Table 3. Band gap of some solids
Material	$E_g$ (eV)
BaCdGeS4	2.58
CdCr2Se4	1.3
CdTl2Se4	0.84
CdSb	0.45
Cd0.89Mn0.11Te	1.75
SrCdSnSe4	1.54
CdGeP2	1.8
Cu2CdGeS3.2Se0.8	1.88
Li2CdSnS4	3.26
CdS (wurtzite)	2.42